$E_g$(Ba2ZnTeO6) = 3.52 eV. $E_g$(ZnYb2S4) = 2.5 eV. For CsZnGdTe3, the band gap is about 2.12 eV. Ba1.25Sr0.75ZnWO6 ($E_g$ = 3.34 eV) is a wide-gap material.